Reported measurements

By experiment, one obtains for KZn2Ru2C4Cl2O24 (C2/m, 296 K) a unit cell of 17.76 Å³ per atom.